KClO₄ possesses a band gap of 6.0 eV.

With a band gap of 3.79 eV, K0.8Ti1.73Li0.27O4 is a wide-gap material.

K₃Ta₂S₁₁ (E_g = 2.21 eV) is a semiconductor.

K(NiSe)₂ has no band gap: it is a metal.

E_g(Na₂KSb) = 1.0 eV.

Going from K₃Sb (α) to KBa₂SnS₄Cl, the band gap rises from 1.1 eV to 2.3 eV.

The band gap in KNiF₃ amounts to around 6.2 eV.

KP₁₅ has a 1.8 eV band gap.

It takes 0.84 eV to lift an electron across the band gap of KBiSe₂ (alloy).